Pd3Ag2S
Band gap: 0 eV

PdSc
Band gap: 0 eV

Pd2SnTm
Band gap: 0 eV

CePdIn
Band gap: 0 eV

UPd2Al3
Band gap: 0 eV

LaPdBi
Band gap: 0.05 eV